| Compound | Band-gap energy (eV) |
|---|---|
| La5Cu6.33O4S7 | 2.0 |
| CdEr2S4 | 1.8 |
| Y2S3 | 2.58 |
| Li4SnS4 | 3.54 |
| As2S3 | 2.5 |
| Sr2SnS3F2 | 3.06 |